Table 2. Gap of some solids
Material	E_g (eV)
Li2MgGeO4	5.47
Mg2NiH4	1.68
MgCu2	0
Cu2MgSiS4	3.2